Gap
- Pb7Bi4Se13: 0.29 eV
- Pb9Sb22S42: 1.48 eV
- CsPbBr2Cl: 2.57 eV
- Pb3Th: 0 eV
- lead magnoniobate: 3.41 eV
- strontium metaplumbate: 1.76 eV
- potassium lead chloride (KPb2Cl5): 4.79 eV
- RbPb2Br4I: 2.94 eV
- Pb4SeBr6: 1.6 eV
- AgPbBiTe3: 0.28 eV